Laboratory data

composition & method & band gap [eV] \\
\hline
ZnO (P63mc, wurtzite) & experiment & 3.4 \\